Laboratory data

compound, source, Ce3+ Stokes shift [eV]
YAlO3 (Pnma), lab-measured, 0.54
GdScO3 (Pnma), lab-measured, 0.74
YI3 (R-3), lab-measured, 0.6